Nickel is a metal (E_g = 0 eV).

TaNi2Al has a forbidden gap of 0 eV. It is a metal.

CaNi2 has a forbidden gap of 0 eV. It is a metal.

E_g(neon) = 21.58 eV.